For ZrW2O8, E_g = 4.0 eV. What is the forbidden gap of BiYWO6? It is 2.71 eV. What is the forbidden gap of OsW? It has none, as it is a metal. Take the forbidden gap of BiFeWO6 to be around 2.35 eV. Ba2CaWO6 possesses a forbidden gap of about 3.6 eV. The forbidden gap of W2C is 0 eV, as it is metallic. As3W2 is metallic, so its forbidden gap is 0 eV. WB2 is metallic, so its forbidden gap is 0 eV. Consider Nd3WO6Cl3, which has a forbidden gap of 3.66 eV. The accepted value for the forbidden gap of MoWS4 is 1.4 eV.